Experimental results

According to lab measurements, CaH2C6SO4 (Pbcm, 293 K) has a unit cell of a = 5.333 Å, b = 6.898 Å, c = 18.141 Å, 11.92 Å³ per atom.
In the laboratory, Al0.5CoCrFeNi2 (Fm-3m, fcc solid solution (A1)) shows a unit cell of a = 3.59 Å.
In the laboratory, FeSe (P4/nmm) shows a unit cell of a = 3.765 Å, c = 5.518 Å, 19.55 Å³ per atom.
According to lab measurements, NaHoGeO4 (Pnma, polycrystal, 295 K) has a unit cell of a = 11.417 Å, b = 6.449 Å, c = 5.275 Å.